[experimental] SrSnO3 (Pnma, powder): Volume of the orthorhombic unit cell (four formula units) of SrSnO3 with 15% of the Sn replaced by Fe; the volume itself, not a change: value = 0.26 nm3